Tm₂O₃'s band gap is about 5.4 eV. TmNi₂B₂C is a metal (E_g = 0 eV).